Measured properties

| formula | unit cell, experimental |
|---|---|
| Nd2Co3Ge5 (C2/c, 295 K) | a = 11.303 Å, b = 11.924 Å, c = 5.824 Å |